Tellurium possesses a band gap of 0.33 eV.

Cadmium telluromolybdate (CdMoTeO₆) is characterized by a band gap of 3.59 eV.

Silver bismuth telluride (AgBiTe₂) is a narrow-gap material whose band gap is 0.3 eV.

The conduction band of molybdenum(IV) telluride (MoTe₂) lies 1.0 eV above its valence band.

The band gap in Zn₃Ga₂Te₆ amounts to 1.53 eV.

The band gap of SnSe0.9Te0.1 (0.76 eV) is narrower than that of CsZnPrTe₃ (2.12 eV).

Consider EuGa₂Te₄, which has a band gap of approximately 1.1 eV.

Cd0.877Zn0.123Te has a 1.58 eV band gap.

For zinc indium telluride, $E_g$ = 1.4 eV.